Table 4. Bandgap of some solids
Material	E_g (eV)
IrV2	0
EuV2BiO8	2.64
MnV2O6	1.31
Ca5Mg4(VO4)6	2.59
V0.3333TiS2	0
FeVO4	2.1